{"formula": "Al0.5Ga0.5PO4 (C2221)", "source": "experimental", "unit cell": "a = 7.03 Å, b = 7.02 Å, c = 6.92 Å"}
{"formula": "MgNi3C0.845B0.155 (Pm-3m, 295 K)", "source": "experimental", "unit cell": "a = 3.82 Å"}
{"formula": "FeTeO3F (P21/c)", "source": "experimental", "unit cell": "a = 5.07 Å, b = 5.05 Å"}
{"formula": "TlSn (P4/mmm)", "source": "experimental", "unit cell": "a = 3.61 Å, c = 4.38 Å, 28.6 Å³ per atom"}
{"formula": "Eu2Mo5O18 (Pbcn, 296 K)", "source": "experimental", "unit cell": "a = 19.26 Å, b = 9.46 Å, c = 9.38 Å, 17.1 Å³ per atom"}
{"formula": "DyTaO4 (P2/c)", "source": "experimental", "unit cell": "a = 5.14 Å"}
{"formula": "BaTeO3 (P21/m)", "source": "experimental", "unit cell": "18.8 Å³ per atom"}
{"formula": "Bi2ZnTiO6 (P4mm)", "source": "experimental", "unit cell": "a = 3.82 Å, c = 4.63 Å"}
{"formula": "Cu6PbSe2Cl5O8 (C2/m, 293 K)", "source": "experimental", "unit cell": "17.2 Å³ per atom"}
{"formula": "B20H26O (C2/c)", "source": "experimental", "unit cell": "9.0 Å³ per atom"}
{"formula": "Mg5Si2H4O10 (P21/c)", "source": "experimental", "unit cell": "8.8 Å³ per atom"}
{"formula": "AgBi3S5 (C2/m)", "source": "experimental", "unit cell": "24.5 Å³ per atom"}
{"formula": "BaAl2O4 (P6322)", "source": "experimental", "unit cell": "a = 5.21 Å, c = 8.76 Å, 14.7 Å³ per atom"}
{"formula": "HoPdBi (F-43m, half-Heusler)", "source": "experimental", "unit cell": "a = 6.61 Å"}
{"formula": "AgIn2Te3I (F-43m)", "source": "experimental", "unit cell": "a = 6.27 Å"}
{"formula": "Ba4As2O (I4/mmm)", "source": "experimental", "unit cell": "c = 17.34 Å"}
{"formula": "Fe2SiO4 (Fd-3m)", "source": "experimental", "unit cell": "a = 8.24 Å"}
{"formula": "TiNiSn (F-43m, powder, half-Heusler)", "source": "experimental", "unit cell": "a = 5.93 Å"}
{"formula": "Ni0.51Au0.49 (Fm-3m, nanostructure)", "source": "experimental", "unit cell": "a = 3.85 Å"}
{"formula": "ZrClO0.43 (R-3m)", "source": "experimental", "unit cell": "a = 3.5 Å, c = 27.06 Å"}
{"formula": "EuIn2P2 (P63/mmc, powder, hexagonal Zintl phase, 300 K)", "source": "experimental", "unit cell": "a = 4.09 Å, c = 17.62 Å"}
{"formula": "PrB3O6 (C2/c)", "source": "experimental", "unit cell": "10.2 Å³ per atom"}
{"formula": "CaSnO3 (R-3)", "source": "experimental", "unit cell": "a = 5.49 Å, c = 15.29 Å, 13.3 Å³ per atom"}
{"formula": "KCrSe2 (R-3m, 100 K)", "source": "experimental", "unit cell": "a = 3.8 Å, c = 22.06 Å"}
{"formula": "H2SO4 (C2/c)", "source": "experimental", "unit cell": "11.2 Å³ per atom"}
{"formula": "Ga2S3 (Cc, powder, monoclinic alpha'-Ga2S3, 300 K)", "source": "experimental", "unit cell": "a = 11.13 Å, b = 6.41 Å, c = 7.04 Å"}
{"formula": "Ti2PTe2 (R-3m, powder, 3R-Ta2CS2 type, hexagonal setting)", "source": "experimental", "unit cell": "a = 3.64 Å, c = 28.49 Å"}
{"formula": "Cs2SO4 (Pnma)", "source": "experimental", "unit cell": "a = 6.21 Å, b = 10.88 Å, c = 8.19 Å, 19.8 Å³ per atom"}
{"formula": "Ni2Mo3C0.52N0.48 (P4132)", "source": "experimental", "unit cell": "a = 6.64 Å"}
{"formula": "FeC6SCl2O3 (P-1, 150 K)", "source": "experimental", "unit cell": "17.2 Å³ per atom"}
{"formula": "C7H11NO5 (P-1, 295 K)", "source": "experimental", "unit cell": "9.0 Å³ per atom"}
{"formula": "NaHF2 (R-3m)", "source": "experimental", "unit cell": "a = 3.51 Å, c = 14.27 Å, 12.7 Å³ per atom"}